The band gap is 2.46 eV for BaZnGeSe4, 0 eV for La5Ge3, 0 eV for Fe2Ge2La and 1.42 eV for Pb2GeSe4.